What is the bandgap of NpIr2? It has none, as it is a metal. NpBe13 is a metallic conductor, and has no bandgap. NpSn3 is a metal, with no bandgap. The valence and conduction bands of Ni3(PO4)2 are separated by 4.74 eV.